Take the band gap of BaTeH2(OF2)2 to be 5.9 eV.

What is the band gap of Sr2ScO3F? It is around 5.38 eV.

Zinc germanate (Zn2GeO4) is a wide-gap material whose band gap is about 4.68 eV.

Another example is manganic oxide, with a band gap of 0.45 eV.

For zirconium silicate (ZrSiO4), $E_g$ = 6.5 eV.

The conduction band of La2TiZnO6 lies 3.9 eV above its valence band.

$E_g$(Sr2ZnMoO6) = 2.7 eV.

The band gap in manganese(II) chromite (MnCr2O4) amounts to approximately 2.5 eV.

MgSn(OH)6 ($E_g$ = 4.09 eV) is a wide-gap material.

Another example is Ba3Zn6(TeO6)(Si2O7)2, with a band gap of around 4.4 eV.